Table 4. Bandgap of some solids
Material	$E_g$ (eV)
Cu2GeS2.4Se0.6	1.57
Cu3TbS3	1.62
Cu6Ge6O24H12	3.76
LaNi3Cu2	0